| Compound | Eg (eV) |
|---|---|
| Rb₂AgPS₄ | 2.6 |
| EuMn₂P₂ | 0.68 |